- Ni2SiO4 (Fd-3m): highest zone-centre phonon (measured) 848 cm⁻¹
- FeVMoO7 (P-1, powder): highest zone-centre phonon (measured) 979 cm⁻¹